Measured properties

Measurements on As2S3 (P21/c, 298.15 K) yield a heat capacity of 116 J/(mol K).
By experiment, one obtains for BaZrS3 (Pnma, powder, 298.15 K) a heat capacity of 126 J/(mol K).
Measurements on NaNdF4 (P-6, 298.15 K) yield a heat capacity of 141 J/(mol K).
Measurements on NaYbF4 (P-6, 298.15 K) yield a heat capacity of 138 J/(mol K).